With a band gap of about 0.54 eV, In0.82Ga0.18As is a semiconductor.

Magnesium arsenide exhibits a band gap of 2.6 eV.

The band gap in Ga2.25As0.75Se2.25 amounts to 1.7 eV.

Ca₂CdAs₂ is known to have a band gap of 1.0 eV.

The valence and conduction bands of arsenic(II) sulfide (As₄S₄) are separated by around 2.5 eV.

For KSnAs, the band gap is around 0.65 eV.